Hg₂GeSe₄ is a semiconductor whose bandgap is approximately 1.17 eV.

Another example is BaBiSe₃, with a bandgap of around 0.9 eV.

For Li₂MnSnSe₄, the bandgap is 2.03 eV.

The accepted value for the bandgap of Ag₂In₂SiSe₆ is about 1.68 eV.

LaSe is metallic, so its bandgap is 0 eV.

Bi₂Se₃ is characterized by a bandgap of around 0.27 eV.

The bandgap of CsCdCeSe₃ is about 2.4 eV.

With a bandgap of about 1.58 eV, RbAgSe₄ is a semiconductor.

The valence and conduction bands of K₂ZnSe₂ are separated by about 3.4 eV.

CsCdDySe₃ is a semiconductor. Its bandgap is 2.57 eV.